Values from experiment

- Fe3Pb4ClO8 (P4/mmm, with antiparallel neighbours along all three axes, at 10 K, by neutron diffraction, on a powder): magnetic order (experimental) antiferromagnetic
- CoF4Rb2 (I4/mmm, from the magnetic properties, at low temperature): magnetic order (experimental) antiferromagnetic
- LaMnAsO (P4/nmm, powder, tetragonal ZrCuSiAs type, 290 K): magnetic order (experimental) antiferromagnetic
- NdFe4P12 (Im-3, of the Nd moments, at low temperature, for Nd): magnetic order (experimental) ferromagnetic
- VOCl (Pmmn, doubling all three axes, at 2 K, by neutron diffraction, on a powder): magnetic order (experimental) antiferromagnetic
- Nd2Ru2O7 (Fd-3m, with the Nd moments all-in/all-out, at 0.4 K, by neutron diffraction, on a powder, for Nd): magnetic order (experimental) antiferromagnetic
- TbCoO3 (Pnma, powder, orthorhombic perovskite Pbnm, 0.25 K): magnetic order (experimental) antiferromagnetic
- NdSi2Ru2 (I4/mmm, of the Nd moments, by magnetic measurements, at low temperature, for Nd): magnetic order (experimental) ferromagnetic
- TiBrO (P21/m, in a spin-Peierls state, at 17.5 K, by x-ray diffraction, on a single crystal): magnetic order (experimental) none
- La1.667Sr0.333NiO4 (I4/mmm, K2NiF4-type tetragonal, spin-charge stripe ordered, 2 K): magnetic order (experimental) antiferromagnetic
- CaMoO3 (Pnma): magnetic order (experimental) none
- ErRh2Si2 (I4/mmm, of the Er moments, with k = (0, 0, 1), at 4.2 K, by neutron diffraction, on a polycrystal, for Er): magnetic order (experimental) antiferromagnetic
- EuCrO3 (Pnma, of the Cr moments, in a G-type pattern, by neutron diffraction, on a powder, at low temperature, for Cr): magnetic order (experimental) antiferromagnetic
- NbMn2 (P63/mmc, down to 3 K, from the magnetic susceptibility, on a polycrystal): magnetic order (experimental) none
- GdTe3 (Cmcm, layered orthorhombic RTe3 type, 1.72 K): magnetic order (experimental) antiferromagnetic
- Nd2MgGe2 (P4/mbm, at low temperature): magnetic order (experimental) antiferromagnetic
- ErGaPd (Pnma, with collinear moments, at 1.5 K, by neutron diffraction): magnetic order (experimental) antiferromagnetic
- B2CCo2Tm (I4/mmm, of the Tm moments, at 0.45 K, by neutron diffraction, on a polycrystal, for Tm): magnetic order (experimental) ferromagnetic
- Sr2MgReO6 (I4/m, tetragonal ordered double perovskite, 6 K): magnetic order (experimental) antiferromagnetic
- DyRhSn (P-62m, in a non-collinear pattern, by magnetometry and Mössbauer spectroscopy, on a polycrystal, at low temperature): magnetic order (experimental) antiferromagnetic
- UAl3 (Pm-3m): magnetic order (experimental) none
- CeMn2Ge2 (I4/mmm, of the Mn moments, in a conical, incommensurate structure, at 4 K, by neutron diffraction, on a powder, for Mn): magnetic order (experimental) ferromagnetic
- MnPS3 (C2/m, monoclinic layered): magnetic order (experimental) antiferromagnetic
- La2LiOsO6 (P21/c, in a type I fcc pattern, at 3.5 K, by neutron diffraction, on a powder): magnetic order (experimental) antiferromagnetic
- Co(SbO2)2 (P42/mbc, in a C-type pattern, by neutron diffraction, on a powder, at low temperature): magnetic order (experimental) antiferromagnetic
- GdFeO3 (Pnma, orthorhombic perovskite): magnetic order (experimental) antiferromagnetic
- HoFeO3 (Pnma, orthorhombic perovskite (Pbnm), magnetic phase Gamma4): magnetic order (experimental) antiferromagnetic
- CaNi3P4O14 (P21/c, powder, monoclinic trimer chain, 1.5 K): magnetic order (experimental) antiferromagnetic
- Ce3S4 (I-43d, at low temperature): magnetic order (experimental) ferromagnetic
- Sr2Fe2O5 (Ima2): magnetic order (experimental) antiferromagnetic
- GdCo5 (P6/mmm, with the Gd moments antiparallel to the Co moments): magnetic order (experimental) ferrimagnetic
- AlHo (Pbcm, at 4.2 K, by magnetisation measurements): magnetic order (experimental) ferromagnetic